The energy gap is 1.08 eV for PbIn₆Te₁₀, 1.76 eV for SrPbO₃, 0.3 eV for PbTe0.65Se0.35, 4.4 eV for PbCO₃, 2.3 eV for PbCrO₄, 0 eV for Ta₃Pb, 2.96 eV for Pb0.1Cd0.9I2, 1.38 eV for Pb₁₄As₆S₂₃, 0 eV for AuPb₃ and 3.54 eV for Sb₂PbO₆.